AgCd2GaSe4 has a 1.7 eV gap.

The gap in zinc gallium selenide amounts to around 2.2 eV.

Consider GaAs0.4P0.6, which has a gap of 2.1 eV.

Another example is Ga0.85In0.15Se, with a gap of about 1.89 eV.